With a bandgap of 2.49 eV, K₃Cu₃Th₂S₇ is a semiconductor. ThGa₂ is a metal (Eg = 0 eV).